How wide is the band gap in ThSO? It's around 2.22 eV.

ThAl₃ is metallic, so its band gap is 0 eV.

What is the band gap of RhSi₃Th? It has none, as it is a metal.

Ag₂Te exhibits a band gap of around 0.06 eV.

With a band gap of 1.4 eV, CuTeBr is a semiconductor.

It takes about 0.58 eV to lift an electron across the band gap of Ag₃AuTe₂.

The band gap in CaTe amounts to 4.1 eV.

Another example is Cd0.99Be0.01Te, with a band gap of around 1.53 eV.

BaBiTe₃ exhibits a band gap of 0.26 eV.

E_g(RuTe₂) = 0.25 eV.